Band gap
- La3Ir3O11: 0.06 eV
- Ba8Al2IrO14: 0.7 eV
- UIr3: 0 eV
- Ir3Si5: 1.2 eV
- Ge2Ir2La: 0 eV
- Ir6In32S21: 1.48 eV